- GeO2 (P42/mnm, film): Band-gap bowing parameter b of rutile GexSn1-xO2, in Eg = x Eg(GeO2) + (1-x) Eg(SnO2) - b x(1-x); positive b means the gap lies below the linear interpolation. Fitted to films with x = 0 to 0.96, with the ends fixed at 4.68 eV (GeO2) and 3.81 eV (SnO2): value (measured) 1.2 eV
- SnSe2 (P-3m1, nanostructure, 7 layers): Photon energy of the excitonic absorption feature (local transmittance minimum, above the indirect gap) of a 7-layer SnSe2 flake; it moves to higher energy as layers are added: value (measured) 2.21 eV
- CdS (P63mc, film): Optical band gap of a boron-doped CdS film grown with B/Cd = 0.1 in the chemical bath, lowered from 2.41 eV in the undoped film; the gap falls as the bath ratio rises (the boron content of the film itself was not measured): value (measured) 2.25 eV
- BaTiO3 (Pm-3m): Band gap of BaTiO3 after the change from cubic to tetragonal P4mm, at room temperature, for light polarised parallel to the ferroelectric c axis (the gap itself, not a shift; estimated from an exponential absorption edge): value (measured) 3.38 eV
- La2O3 (Ia-3): Optical band gap of La2O3 in its ordinary hexagonal A-type phase (P-3m1); the gap itself, not a difference from the cubic Ia-3 phase: value (measured) 5.5 eV
- SnO2 (P42/mnm, powder): approximate narrowing of the gap between the valence-band top and conduction-band bottom from undoped SnO2 to 3% Sb (positive means narrower): value (measured) 0.36 eV
- TiO2 (Pbca, nanostructure): Band gap of unchanged brookite (Pbca) TiO2, the reference for anatase (3.05 eV) and rutile (2.98 eV) in the same study: value (measured) 3.26 eV
- InSe (R3m): Deep acceptor level that Zn doping brings to InSe, as its approximate height above the valence-band maximum (positive = inside the gap); nearly the same for 0.05, 0.1 and 0.5 at.% Zn in the melt, and ascribed to interlayer Zn defects or complexes, not to substitutional Zn: value (measured) 0.6 eV
- InP (F-43m): Energy of the Hf-related level HfC in dilute Hf-doped n-type InP, relative to the conduction band edge (negative means below it); one of three Hf-related levels, not the one attributed to isolated substitutional Hf: value (measured) -0.12 eV
- Si (Fd-3m): Depth below the conduction-band minimum (Ec - 0.38 eV; positive means deeper in the gap) of a measured trap assigned to the acceptor level of dilute substitutional Fe in Si. The assignment is tentative, resting only on annealing and concentration arguments: value (measured) 0.38 eV
- CdS (P63mc, film): Approximate optical band gap of wurtzite CdS films with nominal 0.25 to 4% Sn (by volume of equimolar spray solutions), unchanged from that of the undoped film; it falls slightly only at 6% Sn: value (measured) 2.43 eV
- GaCuS2 (I-42d, powder, 295 K): Depth below the conduction band minimum of the partly filled intermediate band made by Sn on 2-4% of the Ga sites of CuGaS2, from the extra sub-gap absorption peak (approximate): value (measured) 0.7 eV
- ZnGeP2 (I-42d, film): Approximate shift of the absorption-edge band tail to higher photon energy (positive = blue shift) when Si replaces part of the Ge in epitaxial chalcopyrite ZnGe(1-x)Si(x)P2-Ge alloy films on GaP, relative to unalloyed films; x is at most 0.13, and the exact x of the measured film is not stated: value (measured) 0.04 eV
- In2Se3 (P61, film, 11 K): Energy of the photoluminescence peak at 11 K, assigned as likely band-edge emission, in gamma-In2Se3 doped with 1% Zn. This is an absolute energy, not a shift; the authors find it consistent with the 2.14 eV cathodoluminescence reported earlier at 5 K for epitaxial In2Se3 films. The Zn site was not determined: value (measured) 2.11 eV
- Li2S (Fm-3m): Migration enthalpy (hopping barrier) of the Li vacancy in a nominally undoped Li2S single crystal, with dilute vacancies from about 30 ppm of impurities: value (measured) 0.57 eV
- SnTe (Fm-3m): Binding energy (positive below the Fermi level) of the main Mn 3d peak in the valence band of Sn0.9Mn0.1Te; the peak is absent in undoped SnTe: value (measured) 4 eV